Sr2Sb2O7 is known to have a bandgap of 4.0 eV. Another example is Sr2Mg(BO3)2, with a bandgap of 7.21 eV.